The band gap of LaYbS3 is 1.6 eV. How wide is the band gap in manganese thiophosphate (MnPS3)? It's 3.0 eV.